Band gap
- BiSBr: 1.88 eV
- Ba2BiInS5: 1.55 eV
- ScCuS2: 2.05 eV
- Ba3In2Cu2S2O5: 1.77 eV